Reported measurements

## CuAu3 (Pm-3m)
Experimental results
unit cell: a = 3.965 Å, 15.58 Å³ per atom

## NaCdAsO4 (Pnma, 293 K)
Experimental results
unit cell: a = 11.159 Å, b = 6.55 Å, c = 5.233 Å, 13.66 Å³ per atom

## Mg33Si16O64 (P1)
Experimental results
unit cell: 10.29 Å³ per atom

## Cs6AlSb3 (P21/m)
Experimental results
unit cell: a = 10.845 Å, b = 6.507 Å, c = 12.707 Å

## MgScAlO4 (R-3m)
Experimental results
unit cell: a = 3.243 Å, c = 25.085 Å

## Sr3LiBe3B3O9F4 (R3m, 153 K)
Experimental results
unit cell: a = 10.306 Å, c = 8.346 Å, 11.13 Å³ per atom

## FeB (Pnma, polycrystal)
Experimental results
unit cell: a = 5.493 Å

## K3NbO8 (I-42m, powder)
Experimental results
unit cell: c = 7.872 Å

## SiO2 (C2/c)
Experimental results
unit cell: 11.38 Å³ per atom

## C13H12N2O2 (P-1, 298 K)
Experimental results
unit cell: 10.06 Å³ per atom

## Fe3Ni (Im-3m)
Experimental results
unit cell: a = 2.869 Å

## Li2Cu0.925Fe0.05O2 (Immm)
Experimental results
unit cell: a = 3.648 Å, b = 2.853 Å, c = 9.369 Å

## Rb12Sn8GeO4 (P21/c)
Experimental results
unit cell: 34.19 Å³ per atom

## ErV6Sn6 (P6/mmm, 295 K)
Experimental results
unit cell: a = 5.511 Å, c = 9.175 Å

## GaH11C5NCl3 (P-1, 123 K)
Experimental results
unit cell: 12.06 Å³ per atom

## FeAg3H6C6N8 (Cc)
Experimental results
unit cell: 15.16 Å³ per atom

## AlPd5I2 (I4/mmm)
Experimental results
unit cell: a = 4.052 Å, c = 19.559 Å, 20.07 Å³ per atom

## C8H9BrN2O4 (P-1, 100 K)
Experimental results
unit cell: 10.47 Å³ per atom

## YbPt3 (Pm-3m)
Experimental results
unit cell: a = 4.032 Å, 16.39 Å³ per atom

## Li2ZrF6 (P21/c, 293 K)
Experimental results
unit cell: 10.71 Å³ per atom

## Be2Fe (P63/mmc)
Experimental results
unit cell: a = 4.222 Å, c = 6.87 Å, 8.84 Å³ per atom

## Na2CuP (Cmcm)
Experimental results
unit cell: a = 8.67 Å, b = 6.98 Å, c = 5.3 Å

## LaInNi5 (P63/mmc)
Experimental results
unit cell: a = 4.957 Å, c = 19.969 Å

## ThP (Fm-3m)
Experimental results
unit cell: a = 5.827 Å